For MnSb₂Se₄, $E_g$ = 0.31 eV.

It takes about 1.2 eV to lift an electron across the band gap of LiMn₂O₄.

The accepted value for the band gap of Mg₂Ge is around 0.54 eV.

Ba₂MgMoO₆ is a semiconductor whose band gap is 2.7 eV.